The energy gap is 2.21 eV for Ba2Cd2Cu2S5, 1.59 eV for copper germanium sulfide, 2.2 eV for Cu3LiSn2O6, 3.08 eV for Ti0.99Cu0.01O2, 1.69 eV for Cu2PbSiS4 and 2.41 eV for Ba3ScInO5Cu2S2.